Bi2Ti4O11 is known to have a band gap of approximately 3.24 eV.

Take the band gap of BiBr to be approximately 0.22 eV.

The valence and conduction bands of LiBiO3 are separated by approximately 1.63 eV.

Bi0.6Dy0.4VO4 (E_g = 2.62 eV) is a semiconductor.

KBiFe2O5 and LiBi4Nb3O14 have band gaps of 1.6 and 3.0 eV, respectively.

It takes about 0.2 eV to lift an electron across the band gap of Bi2Te1.5S1.5.

For Ca6Sb0.94Bi1.06N2, E_g = 1.1 eV.

BiNi is a metal (E_g = 0 eV).

Take the band gap of BiOCl to be 3.22 eV.